Forbidden gap
- Rh₃Th₇: 0 eV
- CuRh₂S₄: 0 eV
- ZnRh₂O₄: 2.2 eV
- Rh₃Y₇: 0 eV